PrRu₄As₁₂ is a metallic conductor, and has no bandgap.

Na0.2K0.8AsSe2 (Eg = 2.07 eV) is a semiconductor.